What is the bandgap of Sr2SnSe3F2? It is 2.24 eV. It takes 1.92 eV to lift an electron across the bandgap of Ba2InSbSe5. ZrSe2 has a 1.2 eV bandgap. The conduction band of Al2Se3 lies approximately 3.1 eV above its valence band. The bandgap in Ga2.5As1.5Se1.5 amounts to 1.6 eV. Ba2GaSe4 has a bandgap of 1.63 eV.